Reported measurements

## K (Im-3m, 4.2 K): Nordheim coefficient D in the residual resistivity rho0 = D x(1-x) of K(1-x)Rb(x) solid solutions at 4.2 K, with x the atomic fraction of Rb; positive means alloying raises the resistivity
Experimental results
value: 1.14 1e-7 Ohm m